Table 3. Band gap of some solids
Material	Eg (eV)
CsIn0.33W1.67O6	3.5
Sr2MgWO6	3.6
Ba2CoWO6	2.46
RuW	0